Experiment gives Mn3Ge (P63/mmc, roughly, in size, magnetised in the basal plane, along [01-10], at 5 K, from Hall and longitudinal resistivities, on a single crystal of Mn₃.₀₅Ge₀.₉₅) an anomalous hall conductivity of 380 S/cm.